Table 7. Forbidden gap of some solids
Material	Eg (eV)
NaAg2	0
AgGaO2 (β)	2.18
silver bismuth ditelluride (AgBiTe2)	0.3
silver carbonate	2.5